Table 3. Gap of some solids
Material	E_g (eV)
potassium hexaiodotellurate (K2TeI6)	1.38
KHg	0
K2Au2SnS4	2.78
Cs2KBiCl6	3.35